Table 1. Energy gap of some solids
Material	Eg (eV)
PbS	0.41
PbI₂	2.32
Pb₂BO₃Br	3.33
Pb₅(VO₄)₃Cl	2.99
Rb₄Pb(PSe₄)₂	2.22
Pb₉As₄S₁₅	1.6